KMgF3 (Pm-3m) | experimental | elastic constant C12 44 GPa
Cu (Fm-3m, fcc, 300 K) | experimental | elastic constant C12 122 GPa
Ni3Ge (Pm-3m) | experimental | elastic constant C12 143 GPa
LiTaO3 (R3c, 296 K) | experimental | elastic constant C12 46 GPa